Experimental results

formula & method & Young's modulus [GPa] \\
\hline
Ti0.49Ta0.49V0.02C (Fm-3m) & experiment & 529 \\